Indium(III) phosphide is a semiconductor with a band gap of around 1.35 eV. The band gap of In2Se3 (R3m) is around 1.35 eV. Ga0.6In0.4Sb is a narrow-gap material. Its band gap is 0.4 eV. The band gap in Cs2InP2S7 amounts to 3.24 eV. The band gap is 2.9 eV in InSbMoO6, against 1.99 eV in In0.4Ga1.6HgSe4. The valence and conduction bands of Ga0.4In1.6Se3 are separated by about 2.04 eV. The band gap in In3As2P amounts to approximately 0.7 eV. Take the band gap of In0.8Ga1.2HgSe4 to be 1.89 eV. Ga0.8In1.2Se3 exhibits a band gap of about 2.19 eV.